Bi₂Pd(SeO₃)₄ ($E_g$ = 2.06 eV) is a semiconductor.

What is the band gap of C₂₄H₆₆N₆O₃Bi₃I₁₇? It is approximately 1.59 eV.

Ti0.993V0.007O2's band gap is 3.18 eV.

Lithium cobalt phosphate is a wide-gap material. Its band gap is 4.6 eV.